Cu6Ge6O24H12 is a wide-gap material with a band gap of approximately 3.76 eV. Cu6Si6O18 has a wider band gap (3.52 eV) than Cu2.03Zn1.04Ge0.66Si0.31Se4 (1.47 eV). Consider Cu3SbSe4, which has a band gap of about 0.31 eV. How wide is the band gap in CuNi(CN)4? It's around 2.7 eV. EuCu2SnSe4 has a 1.55 eV band gap. Take the band gap of LiIn2CuSe4 to be 1.5 eV. What is the band gap of UCu2Sn? It has none, as it is a metal. Ag3CuS2 exhibits a band gap of 1.05 eV. CsCe2CuSe4 exhibits a band gap of 1.55 eV.